Reported measurements

| compound | Poisson's ratio, experimental |
|---|---|
| NaI (Fm-3m, 298.15 K) | 0.25 |
| TiC (Fm-3m) | 0.19 |
| MgO (Fm-3m, 295 K) | 0.18 |
| MgZn2 (P63/mmc) | 0.27 |
| LaCoO3 (R-3c, powder) | 0.32 |
| ZnSb (Pbca, 300 K) | 0.253 |
| La3NbO7 (Cmcm, polycrystal, 97.3% dense) | 0.267 |